LaN5Si3 possesses a bandgap of 4.5 eV.

Li0.9Zn0.1Ge1.9Ga0.1N3 (Eg = 3.72 eV) is a wide-gap material.

Yttrium nitride (YN) and trilithium nitride (Li3N) have bandgaps of 1.5 and 2.2 eV, respectively.

Another example is NdHfO2N, with a bandgap of 3.4 eV.

The conduction band of copper nitride lies around 1.75 eV above its valence band.

BaSrTa2(NO2)2 and gallium nitride have bandgaps of 1.95 and 3.4 eV, respectively.

BaMg3SiN4 possesses a bandgap of around 4.0 eV.

Cu(NCS)2 is a semiconductor. Its bandgap is around 1.3 eV.